Laboratory data

TiSe2 (P-3m1, 1T) | experimental | unit cell c = 6 Å
BaPdGe3 (I4mm) | experimental | unit cell a = 4.55 Å
Cu3PS4 (Pmn21, 296 K) | experimental | unit cell a = 7.29 Å, b = 6.33 Å, c = 6.08 Å
ZrRuAs (P-62m) | experimental | unit cell a = 6.59 Å, c = 3.89 Å
Nd4CuTe5Cl3O15 (C2, 293 K) | experimental | unit cell 16.9 Å³ per atom
KB5H4O10 (P21/c, 293 K) | experimental | unit cell 10.1 Å³ per atom
SmCrO3 (Pnma, polycrystal, 295 K) | experimental | unit cell a = 5.5 Å, b = 7.65 Å, c = 5.37 Å
WO3 (P21/c, powder) | experimental | unit cell b = 7.54 Å
RbCeS2 (R-3m, powder) | experimental | unit cell a = 4.25 Å, c = 22.84 Å
NbFeTe2 (P21/c, monoclinic HT phase) | experimental | unit cell a = 7.28 Å, b = 6.3 Å, c = 7.98 Å
Pb3Fe2WO9 (Fm-3m, partially ordered cubic double perovskite, 100 K) | experimental | unit cell a = 7.95 Å
CaS (Fm-3m, powder, 298 K) | experimental | unit cell a = 5.69 Å